Chromium diboride has no bandgap: it is a metal.

Chromium triiodide has a bandgap of 1.2 eV.

The accepted value for the bandgap of silver chromium diselenide (AgCrSe2) is 0.5 eV.

How wide is the bandgap in ZnCr2Se4? It's around 1.28 eV.

Chromic chloride (CrCl3) is a semiconductor whose bandgap is 3.0 eV.

The valence and conduction bands of CrFeO3 are separated by 1.67 eV.